Pt2Si2Y is metallic, so its band gap is 0 eV.

It takes 1.71 eV to lift an electron across the band gap of SiP.

CaPtSi3 has no band gap: it is a metal.

Consider Li2SrSiS4, which has a band gap of about 3.94 eV.

PrRh2Si2 is a metal (E_g = 0 eV).

Si3N4's band gap is approximately 5.05 eV.